formula, source, value [W/(m K)]
"Ga2O3 (C2/m, film, 80 nm): Thermal conductivity of the corundum (R-3c) polymorph α-Ga2O3, for a (-1010)-oriented film about 80 nm thick on sapphire (the value for the R-3c phase itself, limited by film thickness, not a difference from C2/m β-Ga2O3)", experimental, 8.8
"CdSe (P63mc, nanostructure, 300 K): Thermal conductivity at 300 K of CdSe in the zinc blende phase instead of wurtzite: single-crystal nanoribbon 485 nm wide and 195 nm thick, along <100>, contact resistance not subtracted (wurtzite nanoribbons about 340 nm by 173 nm gave 3.6 W/(m K) along [001] in the same work; bulk wurtzite is quoted as 9 W/(m K))", experimental, 18.8
"Te2Mo (P63/mmc, along a, 300 K): Total in-plane thermal conductivity along a at 300 K of bulk MoTe2 in the distorted-octahedral 1T' phase (monoclinic P21/m, not ideal 1T); lower than the 19 W/(m K) in-plane value of the trigonal-prismatic 2H phase in the same study (uncertainty about 15%)", experimental, 6.8
"CdSe (F-43m, nanostructure, 300 K): Thermal conductivity at 300 K of a single-crystal zinc blende CdSe nanoribbon (485 x 195 nm in section, along <100>), the unchanged phase, higher than the 3.6 W/(m K) of wurtzite ribbons of similar section in the same study; boundary scattering affects both", experimental, 18.8
"C (Fd-3m, 295 K): Thermal conductivity of carbon as graphite (P63/mmc) instead of diamond, across the layers (along c), at room temperature and ambient pressure; the value itself, not a difference, against 2450 W/(m K) that the source quotes for diamond", experimental, 6.4
"AlN (P63mc, film, along c, 295 K): Cross-plane thermal conductivity at room temperature of an AlN/GaN superlattice with unequal layers, about 4 nm AlN and 2.2 nm GaN; the lowest of a series in which it falls monotonically as the GaN layers get thinner", experimental, 6.35
"SiO2 (P42/mnm, 295 K): Room-temperature lattice thermal conductivity of aluminous stishovite (5 wt% Al2O3) compressed to about 22 GPa, the onset of its transition to the CaCl2-type phase; it falls slightly with pressure from 24 W/(m K) at ambient pressure (systematic uncertainty about 15%)", experimental, 20
"CdSe (F-43m, nanostructure, 300 K): Thermal conductivity at 300 K of single-crystal wurtzite CdSe nanoribbons (352 x 172 nm and 330 x 174 nm in section, along [001]), lower than the 18.8 W/(m K) of a zinc blende ribbon of similar section (485 x 195 nm) in the same study; boundary scattering affects both", experimental, 3.6